Reported measurements

## TbIr2Si2 (I4/mmm, of the Tb moments, by neutron diffraction, for Tb)
Experimental results
direction of the moments: along c

## TbFe2Ge2 (I4/mmm, of the Tb moments, at 2 K, from the anisotropy of the magnetisation, on a single crystal, for Tb)
Experimental results
direction of the moments: along c

## Cu2As2O7 (C2/c, at 2 K, from the magnetic susceptibility, on a single crystal)
Experimental results
direction of the moments: along the 8.26 Å axis

## TbNi2P2 (I4/mmm, of the Tb moments, by neutron diffraction, on a powder, for Tb)
Experimental results
direction of the moments: along c

## PrFe4As12 (Im-3, in low fields and along [111] in higher ones, at 2 K, from magnetisation curves, on a single crystal)
Experimental results
direction of the moments: along [100]

## ErCo2Si2 (I4/mmm, of the Er moments, for Er)
Experimental results
direction of the moments: in the basal plane